YbIn5Co
Bandgap: 0 eV

ytterbium (Yb)
Bandgap: 0 eV

YbNi4P2
Bandgap: 0 eV

CeYbS3
Bandgap: 1.3 eV